Mg3Sb1.5Bi0.5 is known to have an energy gap of 0.28 eV. The energy gap of Cs(SbS2)2 is around 2.05 eV.